Laboratory data

composition	value (lab-measured) [muB per formula unit]
TiCo2Sn (Fm-3m): Spontaneous ferromagnetic moment per formula unit: the ambient-pressure value, which is found to be independent of applied pressure up to 1.27 GPa (no change on compression)	1.993
Cr2CoO4 (Fd-3m, powder, 30 K): Net magnetization per formula unit at 30 K in 5 T (ferrimagnetic, not fully saturated) of undoped CoCr2O4, the x = 0 reference of the series Co1-xMnxCr2O4	0.21
Cr2CoO4 (Fd-3m, powder, 30 K): Net magnetization per formula unit at 30 K in 5 T (ferrimagnetic, not fully saturated) of CoCr2O4 with 75% of the Co replaced by Mn, up from 0.21 muB undoped	0.99